The band gap of PtSn₄ is 0 eV, as it is metallic.

Na₂SrSnS₄'s band gap is approximately 3.12 eV.